Reported measurements

[lab-measured] Ag (Fm-3m, 295 K): Electrical resistance of silver at a nominal pressure of 9.78 GPa (Bridgman's 1952 pressure scale) divided by its zero-pressure resistance; below 1 means compression lowers it; resistance, not corrected for the sample's change of size: value = 0.802 1 (ratio R/R0)